Values from experiment

CdH9C4N3O6 (R-3c, 250 K) | lab-measured | unit cell a = 9.217 Å, c = 19.498 Å, 10.40 Å³ per atom
Ti5Ga4 (P63/mcm) | lab-measured | unit cell a = 7.861 Å, c = 5.452 Å, 16.21 Å³ per atom
C5H2ClN2S2 (P21/c, 293 K) | lab-measured | unit cell 14.43 Å³ per atom
Cu3PSe4 (Pmn21) | lab-measured | unit cell a = 7.685 Å, b = 6.656 Å, c = 6.377 Å
La2TiO5 (Pnma) | lab-measured | unit cell a = 11.009 Å, b = 3.943 Å, c = 11.406 Å, 15.47 Å³ per atom
YbCuSi (P63/mmc) | lab-measured | unit cell a = 4.13 Å, c = 7.15 Å
CeCrB4 (Pbam, powder) | lab-measured | unit cell a = 5.971 Å, b = 11.548 Å, c = 3.54 Å
H15C6Br2N2F (P21/c, 93 K) | lab-measured | unit cell 10.09 Å³ per atom